composition, source, value [Å^3/GPa]
"TiSe2 (P-3m1): Mean change with hydrostatic pressure of the TiSe6 octahedron's volume in 1T-TiSe2; negative means it shrinks. From 22.21 Å^3 at 0 GPa and 215 K to 21.42 Å^3 at 3.12 GPa and 110 K, both without the charge density wave", measured, -0.25